Measured properties

When ZnSb (Pbca, powder, orthorhombic ZnSb, 300 K) is measured, the unit cell is a = 6.21 Å, b = 7.75 Å, c = 8.1 Å.
When Rb3Sb2Au3 (R-3m) is measured, the unit cell is a = 6.44 Å, c = 21.69 Å, 32.5 Å³ per atom.
Researchers measured SrErCuS3 (Cmcm, powder) and found that its unit cell is a = 3.93 Å, b = 12.96 Å, c = 10.1 Å.
When Cu3BiSe2ClO8 (Pmmn) is measured, the unit cell is a = 6.35 Å, b = 9.63 Å, c = 7.22 Å, 14.7 Å³ per atom.
Researchers measured Co2FeGa (Fm-3m, polycrystal, 295 K) and found that its unit cell is a = 5.74 Å.
When LuPt3 (Pm-3m) is measured, the unit cell is a = 4.03 Å, 16.3 Å³ per atom.
When H24PdN8Cl2 (P21/c, 123 K) is measured, the unit cell is 9.6 Å³ per atom.
When In0.94Sn0.06 (I4/mmm, 78 K) is measured, the unit cell is c = 5 Å.
Researchers measured Ti4CoBi2 (I4/mcm) and found that its unit cell is a = 10.51 Å.
When SrTa2Bi2O9 (Cmc21) is measured, the unit cell is a = 25.08 Å, b = 5.52 Å, c = 5.52 Å, 13.6 Å³ per atom.
When NaMnSi2O6 (C2/c, 295 K) is measured, the unit cell is a = 9.51 Å, b = 8.62 Å, c = 5.35 Å.
Researchers measured ScNiGe (Pnma, powder) and found that its unit cell is a = 6.46 Å.
Researchers measured ZnFe2O4 (F-43m, cubic spinel, breathing pyrochlore, 100 K) and found that its unit cell is a = 8.44 Å.
When ZrTl2S3 (P21/m, 293 K) is measured, the unit cell is 25.3 Å³ per atom.
Researchers measured C12H15SSe2 (P-1, 100 K) and found that its unit cell is 10.2 Å³ per atom.
Researchers measured RbMnF4 (P21/c, 293 K) and found that its unit cell is c = 7.82 Å.
Researchers measured ThZn4 (I4/mmm) and found that its unit cell is a = 4.27 Å, c = 10.36 Å, 18.9 Å³ per atom.
Researchers measured HoVO3 (Pnma) and found that its unit cell is a = 5.61 Å, b = 7.63 Å, c = 5.3 Å, 11.4 Å³ per atom.
When TiPd3 (Pm-3m) is measured, the unit cell is a = 3.82 Å, 13.9 Å³ per atom.
Researchers measured Sc0.5Ti0.5Al3 (Pm-3m) and found that its unit cell is a = 4.04 Å.
Researchers measured Mn0.4Mg0.6TiO3 (R-3) and found that its unit cell is a = 5.09 Å, c = 14.05 Å.
When CaB2O4 (Pbcn) is measured, the unit cell is a = 11.6 Å, b = 4.28 Å, c = 6.19 Å, 11.0 Å³ per atom.
When Ba9Rh8O24 (R-3c) is measured, the unit cell is a = 10.09 Å, c = 41.46 Å, 14.9 Å³ per atom.
When C3H12O2N12 (P-1, 200 K) is measured, the unit cell is 9.1 Å³ per atom.
When AlH12C4N (P21/c, 293 K) is measured, the unit cell is 9.7 Å³ per atom.
Researchers measured BaV2O6 (C222, powder) and found that its unit cell is a = 8.48 Å, b = 12.61 Å, c = 7.92 Å.
Researchers measured Na10EuSn12 (I-43m) and found that its unit cell is a = 11.22 Å, 30.7 Å³ per atom.
Researchers measured C23H11F5O2S2 (P-1, 293 K) and found that its unit cell is a = 8.33 Å, b = 9.95 Å, c = 12.79 Å.
Researchers measured Bi3H6C3S3O14 (P21, 150 K) and found that its unit cell is 12.8 Å³ per atom.
When Pd (Fm-3m, powder) is measured, the unit cell is a = 3.89 Å.
When SrPr2Se4 (I-43d) is measured, the unit cell is a = 9.02 Å.
When Li2ZnCl4 (Fd-3m) is measured, the unit cell is a = 10.35 Å.